Measured properties

- ErMnO3 (P63cm, 298 K): heat capacity (experimental) 104.8 J/(mol K)